Bandgap
- Nb2CS2: 0 eV
- K2PdC2: 2.55 eV
- Mo2GaC: 0 eV
- H4Pb3C4Br4O4: 3.71 eV